Sb2Se1.5Te1.5 is characterized by a band gap of approximately 0.09 eV. Another example is Li2SnTeO6, with a band gap of 4.0 eV.